Table 7. Band gap of some solids
Material	$E_g$ (eV)
KPb₂Cl₅	4.79
Cs3Sb0.48Bi1.52Cl9	2.88